Measured properties

## Sb2Te3 (R-3m): Pressure coefficient dω/dP of the lower A1g Raman mode (68.4 cm-1) under hydrostatic pressure, linear fit from ambient pressure to about 3.5 GPa at room temperature; positive means the mode stiffens
Experimental results
value: 4.5 cm-1/GPa

## Cd(GaS2)2 (I-4, 295 K): Zero-pressure slope with hydrostatic pressure of the E(TO) Raman mode at 322 cm-1, linear term of a quadratic fit; positive means stiffening on compression
Experimental results
value: 4.9 cm-1/GPa

## LiNbO3 (R3c, ferroelectric): E(TO2), uniaxial compression along y, Z(XX)Z geometry; positive = hardening under compression
Experimental results
value: 3.16 cm-1/GPa

## Sb2S3 (Pnma, powder, orthorhombic Pnma, 300 K): B1g(4), linear coefficient at ambient pressure
Experimental results
value: 3.7 cm-1/GPa

## Be (P63/mmc): Initial slope of the Raman-active E2g phonon frequency of hcp Be with hydrostatic pressure (not biaxial strain) at room temperature; positive means the mode stiffens under compression. Linear term of a quadratic fit up to about 80 GPa, starting from 459 cm-1
Experimental results
value: 2.806 cm-1/GPa

## BAs (F-43m): Rate at which the main (11B) zone-centre optical Raman peak of natural-isotope BAs, 697.7 cm-1 at ambient pressure, rises under hydrostatic pressure, measured up to about 20 GPa; positive means it stiffens
Experimental results
value: 4.34 cm-1/GPa

## GeO2 (P3221, powder): Pressure slope of the frequency of the 212 cm-1 Raman mode of quartz-type GeO2 (positive = stiffens under compression)
Experimental results
value: 5 cm-1/GPa

## ZnO (P63mc, wurtzite, 300 K): E2(high), linear coefficient up to 5.5 GPa
Experimental results
value: 5.04 cm-1/GPa

## LaTiO3.41 (P21/c, monoclinic layered perovskite-related, five-octahedra-wide slabs, 300 K): linear pressure coefficient of the 800 cm-1 E||b phonon, up to 15 GPa
Experimental results
value: 3.2 cm-1/GPa

## Al2O3 (R-3c, powder, corundum): Eg at 576.4 cm-1
Experimental results
value: 2.76 cm-1/GPa

## GeO2 (P3221, powder): Pressure slope of the frequency of the 880 cm-1 A1 Raman mode of quartz-type GeO2 (zero = no shift detected under compression)
Experimental results
value: 0 cm-1/GPa

## Bi2Te3 (R-3m, alpha, rhombohedral tetradymite, 300 K): A1g(2), at room pressure
Experimental results
value: 2.92 cm-1/GPa